Band gap
- RuSiTa: 0 eV
- PrAu2Si2: 0 eV
- ruthenium monosilicide: 0.26 eV
- LiGaSiS4: 4.11 eV
- SrMg3SiN4: 3.9 eV
- silicon diphosphide: 2.0 eV